| Material | Eg (eV) |
|---|---|
| Cs2SnBr4.25Cl1.75 | 3.33 |
| KClO₃ | 8.0 |
| Hg₇InS₆Cl₅ | 2.54 |
| KCl | 8.5 |